What is the gap of Re3Si5Y2? It has none, as it is a metal. V3Re7 is a metallic conductor, and has no gap. ReBe22 is a metallic conductor, and has no gap. Another example is RbIO3, with a gap of around 4.0 eV. Rb2SnBr5.5I0.5 has a gap of about 2.29 eV. Take the gap of RbBiS2 to be 1.36 eV.